Values from experiment

FeGe (P213, powder): Approximate Co fraction y in cubic Fe(1-y)Co(y)Ge at which the spin helix's wave vector falls to its minimum (from 0.09 per nm in FeGe), the order turns ferromagnetic-like and the magnetic chirality reverses by measurement -> value 0.6 Co fraction of the metal sites